The band gap is 2.39 eV for KAgPSe₃, 1.7 eV for KHfCuS₃, 0.54 eV for KSnSb, 2.2 eV for K₂CdSnS₄, 4.12 eV for KPb₂Br₅, 0.9 eV for KZrCuSe₃, 0 eV for K(NiS)₂, 8.5 eV for KCl, 3.6 eV for KTa0.5Nb0.5O3 and 0.9 eV for KSb.